composition, source, unit cell
"ZrPd2Sn (I4/mmm, polycrystal)", measured, "a = 4.662 Å, c = 6.401 Å"
Sn0.9Fe0.1O2 (P42/mnm), measured, "a = 4.738 Å, c = 3.184 Å"
Fe6Co7Ni7 (Fm-3m), measured, a = 3.575 Å
PtPb (P63/mmc), measured, "a = 4.26 Å, c = 5.47 Å, 21.49 Å³ per atom"
VO2 (C2/m), measured, 11.42 Å³ per atom
TiAu (Pm-3m), measured, "a = 3.254 Å, 17.23 Å³ per atom"
Ca3Co1.25Mn0.75O6 (R-3c), measured, "a = 9.119 Å, c = 10.536 Å"
W0.9Mo0.1B2 (P63/mmc), measured, "a = 2.987 Å, c = 13.893 Å"
"Sc6CoTe2 (P-62m, polycrystal, 295 K)", measured, c = 3.78 Å
"TeO2 (P43212, powder)", measured, "a = 4.811 Å, c = 7.613 Å"
"ZrRe2 (P63/mmc, powder, hexagonal C14 Laves (MgZn2-type), 300 K)", measured, "a = 5.268 Å, c = 8.63 Å"
"C7H10OS4Si (P-1, 296 K)", measured, 12.59 Å³ per atom
"H0.5VO2 (Fdd2, doped, orthorhombic O2)", measured, "a = 9.428 Å, b = 8.931 Å, c = 5.765 Å"
BaVS3 (Cmcm), measured, "a = 6.757 Å, b = 11.487 Å, c = 5.599 Å, 21.73 Å³ per atom"
Au0.35Pd0.65Te2 (P-3m1), measured, "a = 4.087 Å, c = 5.123 Å"
"LuFeO3 (Pnma, powder, orthorhombic perovskite, Pbnm setting)", measured, "a = 5.215 Å, b = 5.554 Å, c = 7.564 Å"